Take the band gap of Ba2DySbO6 to be approximately 4.52 eV. The band gap of CeSbSe2O is 0.6 eV. Tl7Sb2 is a metal, with no band gap. With a band gap of approximately 0.98 eV, IrSb2 is a semiconductor. Consider RuSb2Te, which has a band gap of 1.2 eV. CrSb is metallic, so its band gap is 0 eV.